HfSe3 has a band gap of 1.02 eV. Li2HgGeSe4 is characterized by a band gap of 2.27 eV. Cu3PS3Se is a semiconductor with a band gap of about 2.06 eV. Take the band gap of K3Rb3Zn4Sn3Se13 to be around 2.6 eV.